Another example is B6P, with a gap of approximately 3.3 eV. Cu3PS3Se is a semiconductor. Its gap is 2.06 eV. It takes 2.55 eV to lift an electron across the gap of CsAgPSe3. Take the gap of KEuPSe4 to be 1.88 eV. RbTiPO5 is a wide-gap material. Its gap is 3.35 eV. ZnP2 (P41212) is a semiconductor. Its gap is approximately 2.21 eV.